Al₂NpPd₅ is a metallic conductor, and has no band gap. NpNiSi₂ is metallic, so its band gap is 0 eV. Neptunium (Np) is metallic, so its band gap is 0 eV. Potassium trifluoronickelate (KNiF₃) is an insulator. Its band gap is around 6.2 eV.